Table 3. Gap of some solids
Material	$E_g$ (eV)
ScV0.4P0.6O4	3.61
As0.72P0.28	0.17
FeSi4P4	1.18
CaPd2P2	0
Ag7PbP3S12	2.09
Ag5P(S2Cl)2	2.71